Tl₂Sn(AsS₃)₂ is a semiconductor. Its band gap is around 1.68 eV. Rb₃Cu₈S₆ has no band gap: it is a metal.